| Compound | Eg (eV) |
|---|---|
| Ni₃V₂O₈ | 2.29 |
| CaNi₃ | 0 |
| Ni₂B | 0 |
| Np | 0 |
| V₆O₁₃ | 0.12 |
| Ca₃SiO | 0.87 |